Another example is CsPbCO3F, with a gap of 4.15 eV. PbVO2(SeO3)F's gap is 2.69 eV. The valence and conduction bands of SnTe(PbSe)4 are separated by 0.14 eV. The gap of Pb0.83Sn0.17Se is around 0.11 eV.